| formula | unit cell, lab-measured |
|---|---|
| H3C2SN (C2, 293 K) | 11.5 Å³ per atom |
| Na2MgGaF7 (Imma, powder) | a = 7.16 Å, b = 10.16 Å, c = 7.42 Å |